Table 6. Energy gap of some solids
Material	E_g (eV)
Ti0.995Cu0.005O2	3.17
CH4N2O	6.18
Sm2O3	5.0
MgNb2O6	4.2